The band-gap energy is 1.35 eV for Hf2Se3S and 1.38 eV for Cu2CdSnS4.